Gap
- PdPAs: 0.45 eV
- ScPdSi: 0 eV